It takes about 0.95 eV to lift an electron across the band gap of Cs2AgTlBr6.

CsAgCl2 (Eg = 4.17 eV) is a wide-gap material.

Another example is CsZn0.25W1.75O6, with a band gap of 3.5 eV.

CsCuBr3 exhibits a band gap of 1.8 eV.

The accepted value for the band gap of Cs2SnI3Br3 is about 1.43 eV.

With a band gap of around 3.5 eV, CsTi0.5W1.5O6 is a wide-gap material.

The band gap of CsZnLaTe3 is around 2.12 eV.

Take the band gap of CsF to be about 9.9 eV.

Cs2SnGeBr6 exhibits a band gap of about 1.9 eV.

Cs5P5Se12's band gap is 2.17 eV.